The forbidden gap is 2.67 eV for PbFe0.5Nb0.5O3, 0.25 eV for Pb0.97Ge0.03Se, 1.7 eV for Ba2PbO4, 2.88 eV for CsPbBrCl2, 1.44 eV for CuPb13Sb7S24, 4.3 eV for PbSeO4, 2.41 eV for Li2PbGeS4, 0 eV for NbPbS3, 2.72 eV for Pb3Nb2O8 and 2.4 eV for Pb3P2S8.